Table 4. Band gap of some solids
Material	$E_g$ (eV)
scandium digermanide (ScGe2)	0
scandium orthoniobate	4.8